| Material | Band gap (eV) |
|---|---|
| PtSi | 0 |
| LaPt₅ | 0 |
| Pt₃Y₇ | 0 |
| LaPt₂Ge₂ | 0 |
| SmPt₂Si₂ | 0 |
| Pt | 0 |
| LaPt₃Si | 0 |
| ThPt₂ | 0 |
| Pt₂Y | 0 |
| SrPt₂ | 0 |